compound	melting point (measured) [K]
Lu26Ru8In9 (P4/mbm, polycrystal)	1423
Sb2S3 (Pnma)	839
Lu2O3 (Ia-3)	2783
C9H4Cl3IO (C2/c)	384
Na2SO4 (P63/mmc)	1156
SnF2 (P41212)	486
NaBO2 (R-3c)	1239
PF5 (P63/mmc)	179
Sb2Te3 (R-3m)	893.1
GdCd (Pm-3m)	1420
InAs (F-43m)	1215
C2H5Cl (P21/c)	134
ZrCo2Sn (Fm-3m)	1743
CeNi2Si2 (I4/mmm)	1888
AgSc (Pm-3m)	1503
C22H16N2 (P21/c)	442